The valence and conduction bands of rhodium triiodide are separated by 1.2 eV. URh₂Ge₂ has no band gap: it is a metal. CeRhSi₃ has a band gap of 0 eV. It is a metal. For rhenium, the band gap is zero.